- CeRhAl4Si2 (P4/mmm, powder, tetragonal, EuIrAl4Si2-type): unit cell (measured) a = 4.22 Å, c = 8.05 Å
- C20H16Br2HgN6 (C2/c, 293 K): unit cell (measured) 10.9 Å³ per atom
- CeInS2O (P4/nmm, 300 K): unit cell (measured) a = 3.98 Å, c = 12.7 Å, 20.1 Å³ per atom
- In2HgTe4 (I-4): unit cell (measured) a = 6.19 Å, c = 12.37 Å, 33.8 Å³ per atom
- LiMgVO4 (Cmcm, 293 K): unit cell (measured) a = 5.63 Å, b = 8.61 Å, c = 6.24 Å, 10.8 Å³ per atom
- NdP5O14 (P21/c): unit cell (measured) 12.9 Å³ per atom
- C10H8Br2Fe (P21, 100 K): unit cell (measured) 11.5 Å³ per atom
- LiB2H8C2NOF6 (Cmcm, 100 K): unit cell (measured) a = 9.09 Å, b = 11.47 Å, c = 7.55 Å, 9.4 Å³ per atom